KSnSb
Energy gap: 0.54 eV

KBi₃S₅
Energy gap: 1.26 eV

K₂Zn₃Se₄
Energy gap: 3.0 eV

KBiP₂S₆
Energy gap: 2.3 eV

KHgSb
Energy gap: 0.2 eV

potassium tetratitanate (K₂Ti₄O₉)
Energy gap: 3.54 eV

muriate of potash (KCl)
Energy gap: 8.5 eV

potassium hexabromotellurate
Energy gap: 2.17 eV

K₆Sb₁₂O₁₈(SbS₃)₂
Energy gap: 2.25 eV

elemental potassium
Energy gap: 0 eV